How wide is the energy gap in SnBr2? It's 3.4 eV. BiBr0.5I0.5 is characterized by an energy gap of about 0.1 eV. Mo6S6Br2 is a metallic conductor, and has no energy gap. The energy gap of CuBr is approximately 2.99 eV.